Experimental results

- Li (Im-3m, 298 K): Size of the volume change (a contraction, given as a magnitude) when bcc Li transforms to fcc under compression near 7.5 GPa at 298 K: value (experimental) 0.16 %
- Ti (P63/mmc, polycrystal, 1166 K): Approximate decrease in the electrical resistivity of Ti on going from hcp to bcc at the 1166 K transition, positive meaning bcc is lower (hcp 161.8 uOhm cm at 1160 K, bcc 147.0 uOhm cm at 1180 K): value (experimental) 9 %
- WS2 (P-6m2, film, 1 layer, 297 K): In-plane tensile strain, as the SUM of the two in-plane components (equal to 1.35% equibiaxial), at which the lowest exciton of monolayer WS2 crosses from direct (K-K) to indirect (conduction K to valence Gamma): value (experimental) 2.7 %
- BeTe (F-43m): Volume decrease at the pressure-induced transition of BeTe from zinc blende to the NiAs structure; positive means the NiAs phase is smaller: value (experimental) 11.5 %
- TiPt3 (Pm-3m, (111) face): Contraction of the second interlayer spacing at the clean (111) surface of a bulk TiPt3 crystal, relative to the bulk spacing (positive means contraction; spacing 2.21 ± 0.03 Å). The topmost layer was pure Pt and the layers below had the bulk composition: value (experimental) 1.8 %
- InP (F-43m, 295 K): Relative volume decrease of InP at its pressure-induced zinc-blende to rocksalt transition (10.4 to 13.3 GPa, room temperature); positive means the rocksalt phase is denser: value (experimental) 15.7 %
- Nb3Sn (Pm-3n, polycrystal): Share of Ta dopant atoms that sit on the Sn site, the rest being on the Nb site, in Nb3Sn with 3.52 at.% Ta formed at 665 °C: value (experimental) 21 %
- Co (P63/mmc, surface, (10-10) face, hcp): contraction of first layer spacing d12 relative to truncated bulk, termination A: value (experimental) 12.8 %
- In2O3 (Ia-3, powder): Volume reduction of In2O3 (positive means smaller), 5.7%, on going from Rh2O3(II)-type Pbcn to the primitive orthorhombic phase that appears above 40 GPa, identified in the authors' later paper as alpha-Gd2S3-type (Pnma): value (experimental) 5.7 %
- Cs(MnP)2 (I4/mmm, powder): Relative change of lattice constant a of CsMn2P2 on cooling from 17 K to 10 K, through the 17 K and 11 K transitions at which its C-type antiferromagnetic order becomes static (positive means expansion; neutrons see the same C-type order above and below): value (experimental) 0.03 %
- ZrN (Fm-3m, film): Excess of the stress-free cubic lattice parameter of (Zr,Ti)N solid-solution coatings over Vegard's linear interpolation between ZrN and TiN (positive = larger than Vegard); upper end of the reported range of about 0.4-0.7%, Ti fractions not stated: value (experimental) 0.7 %
- KTaO3 (Pm-3m, 5 K): Relative decrease of the electron Hall mobility at about 5 K when quasi-hydrostatic pressure is raised from ambient to the highest applied, about 10 kbar (approximate; a positive value means the mobility falls): value (experimental) 20 %
- SiB3 (Imma, 100 K): Share of the Si2 site (the Si atoms that link neighbouring Si4 rhombi) occupied by Ge in β-Si0.806Ge0.194B3, where Ge replaces Si rather than B and prefers this site: value (experimental) 23.4 %
- Al (Fm-3m): Relative change in atomic volume when Al goes from its high-pressure hcp phase to bcc at about 360 GPa under static compression (negative means bcc is denser): value (experimental) -0.8 %
- LiV2O4 (Fd-3m, film): Change of the lattice constant along [001] relative to bulk (negative means shorter) in a LiV2O4 film under 2.2% biaxial tensile epitaxial strain in the (001) plane; such films typically show -0.5 to -1.5%: value (experimental) -0.6 %
- Sb2Te3 (R-3m, powder, 8 K): Relative decrease of the in-plane lattice constant a of the rhombohedral phase on compression from near ambient pressure to about 9 GPa, at about 8 K; positive means contraction: value (experimental) 3.7 %
- InCuSe2 (I-42d, powder): Drop in volume per formula unit at the first-order chalcopyrite to rock-salt transition of CuInSe2 near 70 kbar, at room temperature (positive means the rock-salt phase is smaller): value (experimental) 11.26 %
- BaSe (Fm-3m): Volume decrease of BaSe at its pressure-induced rock-salt (B1) to CsCl (B2) transition at 60 kbar (positive means the volume shrinks): value (experimental) 13.9 %
- LiV2O4 (Fd-3m, film): Contraction of the lattice constant along [001] relative to bulk (positive means shorter; 8.13 A against 8.24 A) in a LiV2O4 film under 2.2% biaxial tensile epitaxial strain in the (001) plane: value (experimental) 1.3 %
- Li3P (P63/mmc, powder): Decrease in volume per formula unit at the pressure-induced hexagonal (P63/mmc) to cubic (Fm-3m) transition of Li3P at 6 GPa (positive means the cubic phase is smaller): value (experimental) 9 %
- Sb (R-3m, 295 K): Approximate fall in energy of the transverse acoustic phonon near the zone boundary (reduced wavevector above 0.4) along rhombohedral [-110], as hydrostatic pressure rises from 0.2 to 6.2 GPa; positive means softening: value (experimental) 15 %
- Cu2SnHgTe4 (I-42m, polycrystal): Approximate fall in lattice thermal conductivity when half of the Te is replaced by Se (Cu2HgSnSe2Te2), relative to the end members Cu2HgSnTe4 and Cu2HgSnSe4; positive means lower in the alloy. The lattice part is derived from measurements on hot-pressed samples; the abstract gives no temperature: value (experimental) 20 %
- Co (Fm-3m, film): Approximate size of two of the elastic constants of epitaxial bcc cobalt films as a percentage of the corresponding constants of hcp cobalt (below 100%: bcc is softer): value (experimental) 65 %
- Y2O3 (C2/m, powder, 295 K): Approximate relative volume drop when monoclinic B-type Y2O3 transforms to the hexagonal A-type phase at 23.5 GPa and room temperature; positive means the A-type phase is smaller: value (experimental) 2 %
- Mn2O3 (Ia-3, powder): Approximate volume decrease of Mn2O3 on going from cubic bixbyite (Ia-3) to the Cmcm phase, with both phases at about 18.5 GPa and room temperature. Positive means that the Cmcm phase is the smaller: value (experimental) 12 %
- Pt (Fm-3m, polycrystal): Size misfit (1/a)(da/dx) of Au in Pt, x being the atomic fraction of Au, from the lattice constants of pure Pt and Pt with 5.0 at% Au; positive means the lattice expands: value (experimental) 3.12 %
- GaP (F-43m, film): In-plane tensile strain of the GaP layers (positive is stretched relative to bulk GaP) in a GaAs/GaP (001) superlattice with 16.2 A of GaAs and 11.0 A of GaP per period, whose GaAs layers are compressed by 0.7%: value (experimental) 3 %
- Ti (P63/mmc, powder, 295 K): Relative change in volume per atom when hcp (alpha) Ti becomes omega (P6/mmm) Ti, at ambient pressure and room temperature (negative means omega is denser): value (experimental) -1.9 %
- TiAl (P4/mmm, (110) face): Expansion of the second interlayer spacing relative to the bulk spacing (positive = expanded, approximate) at the clean 1x1 TiAl (110) surface of the two-atom P4/mmm cell, which is (010) of the four-atom CuAu I cell. The surface is chemically reconstructed, with an all-Al top layer over an all-Ti second layer, rather than the mixed bulk termination: value (experimental) 7.4 %
- AlN (P63mc, film): Share of implanted Na atoms (about 7 ppm) that sit on substitutional Al sites in AlN after a 10 min anneal at 900 °C (±8 points; 16% remain interstitial, none found on N sites): value (experimental) 65 %
- SnO2 (P42/mnm): Approximate volume change of SnO2 on going from rutile to the cubic fluorite-type high-pressure phase, at the transition pressure (negative means the cubic phase is denser). The cubic phase was indexed as fluorite here and later refined as Pa-3 modified fluorite: value (experimental) -8 %
- CdO (Fm-3m, film): Approximate relative widening of the optical gap of a CdO film after a 30 min anneal in hydrogen gas, against a non-hydrogenated film; positive means wider, ascribed to conduction-band filling (Burstein-Moss); amounts of H and of O vacancies not given: value (experimental) 3 %